It takes 2.47 eV to lift an electron across the band gap of Cs3Bi0.96Sb1.04Br9.

How wide is the band gap in Bi2Mo0.94W0.06O6? It's 2.56 eV.

GdPdBi possesses a band gap of around 0.08 eV.

Lithium bismuthate is known to have a band gap of 1.63 eV.